CaTa4O11 has a band gap of 4.4 eV. Li2Co(WO4)2 has a 2.96 eV band gap.